In0.37Ga0.63P (F-43m, hydrostatic-pressure experiments on forward-biased diodes, 300 K) | experimental | band gap 2.17 eV